{"formula": "Y3Fe5O12 (Ia-3d)", "source": "lab-measured", "Vickers hardness [GPa]": 12.1}